Band gap
- LaS0.254Se0.746F: 2.28 eV
- NaMo6S8: 0 eV
- Ag2HgSnS4: 1.38 eV
- SnS1.62Se0.38: 1.79 eV
- CuV2S4: 0 eV
- BaSF: 2.7 eV